Bandgap
- PtSb: 0 eV
- SrPt₂Sb₂: 0 eV
- ScPt₂: 0 eV
- Cs₂PtI₆: 1.3 eV